Experimental results

CaZn (Cmcm) | measured | unit cell a = 4.202 Å, b = 11.61 Å, c = 4.442 Å
NaLaP2H4CO7 (P21/c, 298 K) | measured | unit cell 10.98 Å³ per atom